The conduction band of HgIn₂Se₄ lies 1.45 eV above its valence band.

The band gap of InSbSe₃ is 1.1 eV.

CdIn₂Se₂S₂ is characterized by a band gap of 1.95 eV.

For InS, the band gap is 1.9 eV.